CuAlGaO₄ has a bandgap of approximately 1.87 eV.

The bandgap in Al0.25Ga0.25In0.5P amounts to 2.25 eV.

$E_g$(La₃SnGa₅O₁₄) = 4.6 eV.

The bandgap of CuGa0.3Al0.7O2 is 2.1 eV.